EuNi2P2
Forbidden gap: 0 eV

Rb4GeP4Se12
Forbidden gap: 2.0 eV

La(FeP)2
Forbidden gap: 0 eV

Ag5P(S2Cl)2
Forbidden gap: 2.71 eV

Ga0.2In0.8P
Forbidden gap: 1.54 eV

Cd2P3Cl
Forbidden gap: 1.87 eV